BiMnVO5
Band-gap energy: 1.8 eV

Ba2Mn2Sb2O
Band-gap energy: 0.59 eV

Hg0.85Mn0.15Se
Band-gap energy: 0.41 eV

Cu2MnAl
Band-gap energy: 0 eV